| Crystal | Bandgap (eV) |
|---|---|
| Lu2S3 | 3.18 |
| Lu2O2Bi | 0 |
| LuRhO3 | 2.2 |
| Lu0.5Yb0.5VO4 | 3.66 |
| LuB12 | 0 |
| BaFMgBi | 0.9 |
| MgBi2O6 | 1.8 |
| Mg3N2 | 2.8 |
| Mg3P2 | 1.6 |
| Cu2MgSiS4 | 3.2 |